compound	unit cell (measured)
Ba2Eu2ZnPtO8 (Pnma)	a = 13.39 Å, b = 5.764 Å, c = 10.387 Å, 14.32 Å³ per atom
SiO2 (Cm, powder, 298 K)	a = 10.336 Å, b = 15.018 Å, c = 8.864 Å
Ni1.02O2 (P-3m1)	a = 2.814 Å, c = 4.346 Å
ZrCuSiP (P4/nmm, powder)	a = 3.566 Å, c = 9.421 Å
CuH4SeO5 (P212121)	a = 6.674 Å, b = 7.398 Å, c = 9.161 Å, 10.28 Å³ per atom
KBe2BO3F2 (R32, powder, R32 layered structure, 300 K)	a = 4.429 Å
CaTa4O11 (P6322)	a = 6.213 Å, c = 12.265 Å, 12.81 Å³ per atom
DyCuMo2O8 (Pbca)	a = 9.721 Å, b = 14.563 Å, c = 10.195 Å, 15.03 Å³ per atom
Lu(Fe2Ge)2 (Pnnm, polycrystal, 1.5 K)	a = 7.105 Å
Zr3NiSb7 (Pnma, 295 K)	a = 17.517 Å, b = 3.927 Å, c = 14.397 Å, 22.50 Å³ per atom
YNi2 (Fd-3m)	a = 7.154 Å, 15.26 Å³ per atom
CaTe (Fm-3m)	a = 6.345 Å, 31.93 Å³ per atom
Ce2Br3N (I41/a)	a = 14.635 Å, c = 12.071 Å, 26.93 Å³ per atom
YbC6 (P63/mmc, powder)	a = 4.32 Å, c = 9.147 Å
PrGaCo2 (Pmma)	a = 5.021 Å, b = 4.043 Å, c = 6.86 Å, 17.41 Å³ per atom
TiNi2Al (Fm-3m, powder, Heusler, fully ordered)	a = 5.895 Å
UH4C4O7 (P21/c, 150 K)	12.13 Å³ per atom
MoH6C2SeCl3O (P21/c, 293 K)	14.69 Å³ per atom
H3C2SI (P21/c, 200 K)	16.90 Å³ per atom
Li2MnSiO4 (Pmn21, 295 K)	a = 6.313 Å, b = 5.368 Å, c = 4.968 Å, 10.52 Å³ per atom
K2AgBi (C2221)	b = 8.38 Å
Zr (P63/mmc)	a = 3.232 Å, c = 5.147 Å, 23.28 Å³ per atom
Ag2MoO4 (Fd-3m)	a = 9.26 Å, 14.18 Å³ per atom
NaSi2H3O6 (Fdd2)	a = 15.979 Å, b = 18.25 Å, c = 7.169 Å, 10.89 Å³ per atom
Fe2Co2Ni (Im-3m)	a = 2.846 Å
Fe2O3 (R-3c, powder, 295 K)	a = 5.042 Å, c = 13.787 Å
Eu2ZnGe2S6O (P-421m, powder)	a = 9.397 Å, c = 6.159 Å
K2OsBr6 (P4/mnc, powder, 210 K)	a = 7.244 Å, c = 10.382 Å
Cs2TeMo3O12 (P63, 293 K)	a = 7.404 Å, c = 12.205 Å, 16.10 Å³ per atom
BaAg2GeS4 (I-42m)	a = 6.82 Å, c = 8.021 Å
C13H13S (P-1, 120 K)	9.44 Å³ per atom
Ce4In8Ni7 (Cmmm)	a = 14.752 Å, b = 24.184 Å, c = 4.395 Å, 20.63 Å³ per atom